Values from experiment

Q: What unit cell has been measured for CuBi0.7Sb0.3S2 (Pnma)?
A: a = 6.1 Å, b = 3.87 Å, c = 14.53 Å.

Task: give the experimental result for RbH6C2S2NO4 (P21/c).
Answer: unit cell 12.1 Å³ per atom

Task: give the experimental result for H9C4N2Cl (C2/c, 293 K).
Answer: unit cell 9.5 Å³ per atom

Task: give the experimental result for SmRh3B2 (P6/mmm, hexagonal CeCo3B2-type, 293 K).
Answer: unit cell a = 5.44 Å, c = 3.12 Å

Task: give the experimental result for K3Ta2S11 (P21/c).
Answer: unit cell 24.9 Å³ per atom

Q: What unit cell has been measured for Cs2TcF6 (P-3m1, 200 K)?
A: a = 6.24 Å, c = 4.98 Å.

Task: give the experimental result for GaN5O14 (C2, 173 K).
Answer: unit cell 12.8 Å³ per atom

Task: give the experimental result for Sr3ZnCoO6 (R-3c, 295 K).
Answer: unit cell a = 9.55 Å, c = 10.89 Å, 13.0 Å³ per atom

Task: give the experimental result for AmI2 (P21/c).
Answer: unit cell a = 7.68 Å, b = 8.31 Å, c = 7.92 Å

Task: give the experimental result for KYbF4 (P32, 293 K).
Answer: unit cell a = 14.03 Å, c = 10.12 Å, 16.0 Å³ per atom

Q: What unit cell has been measured for SiI3 (R-3, 173 K)?
A: a = 7.14 Å, c = 22.21 Å, 40.9 Å³ per atom.

Q: What unit cell has been measured for CaPbO3 (Pnma, powder)?
A: b = 8.15 Å.

Task: give the experimental result for ErTiGe (P4/nmm, polycrystal, 295 K).
Answer: unit cell a = 4.02 Å, c = 7.55 Å

Task: give the experimental result for La2CoIr0.35Ti0.65O6 (P21/c, 295 K).
Answer: unit cell a = 5.56 Å, b = 5.6 Å

Task: give the experimental result for MoH8C6O3 (P212121, 173 K).
Answer: unit cell a = 6.52 Å, b = 7.95 Å, c = 13.96 Å, 10.1 Å³ per atom

Task: give the experimental result for C24H20ClNO2S2 (P-1, 150 K).
Answer: unit cell 10.9 Å³ per atom

Q: What unit cell has been measured for CsGaSe3 (P21/c)?
A: 32.3 Å³ per atom.

Q: What unit cell has been measured for CeCo4B4 (P42/nmc)?
A: a = 5.06 Å, c = 7.12 Å, 10.1 Å³ per atom.

Q: What unit cell has been measured for TiO2 (I41/amd)?
A: a = 3.79 Å, c = 9.51 Å, 11.4 Å³ per atom.

Task: give the experimental result for LaMg (Pm-3m).
Answer: unit cell a = 3.97 Å, 31.3 Å³ per atom

Task: give the experimental result for ScNiSi (Pnma, powder).
Answer: unit cell a = 6.39 Å

Q: What unit cell has been measured for LuBPd3 (Pm-3m)?
A: a = 4.09 Å, 13.7 Å³ per atom.

Task: give the experimental result for AsS (P21/c, 293 K).
Answer: unit cell 24.9 Å³ per atom

Task: give the experimental result for La0.4Sr1.6MnO4 (I4/mmm, 295 K).
Answer: unit cell a = 3.86 Å, c = 12.4 Å

Task: give the experimental result for ReSi (P213).
Answer: unit cell a = 4.78 Å, 13.6 Å³ per atom

Q: What unit cell has been measured for GdH2ClO2 (P21/m, 141 K)?
A: 12.0 Å³ per atom.

Q: What unit cell has been measured for H4C6S3N4 (P21/c, 150 K)?
A: 13.6 Å³ per atom.

Task: give the experimental result for Be2BHO4 (Pbca).
Answer: unit cell a = 4.43 Å, b = 9.78 Å, c = 12.19 Å, 8.3 Å³ per atom

Q: What unit cell has been measured for Li8Pb3 (R-3m)?
A: a = 4.76 Å, c = 32.05 Å, 19.0 Å³ per atom.

Q: What unit cell has been measured for C17H22NS (P-1, 100 K)?
A: 8.7 Å³ per atom.

Q: What unit cell has been measured for BaTe2 (I4/mcm)?
A: a = 7.18 Å, c = 8.9 Å.

Task: give the experimental result for Dy4CdPd (F-43m, powder).
Answer: unit cell a = 13.66 Å